Cs2Sn0.5Ti0.5Br6 is a semiconductor. Its bandgap is 1.82 eV.

Sn4Se3S is characterized by a bandgap of 0.94 eV.

E_g(tin(IV) nitride (Sn3N4)) = 1.55 eV.

CFTS is known to have a bandgap of approximately 1.5 eV.

For PbSnS3, the bandgap is about 1.05 eV.

YbCdSn has no bandgap: it is a metal.

The bandgap in InTlSnS4 amounts to 1.8 eV.

The bandgap of CoSn is 0 eV, as it is metallic.

E_g(BaGa2SnSe6) = 1.95 eV.

The valence and conduction bands of SnB2O3F2 are separated by 5.1 eV.